The bandgap is 2.79 eV for LaBi2ClO4 and 0.06 eV for La3Ir3O11.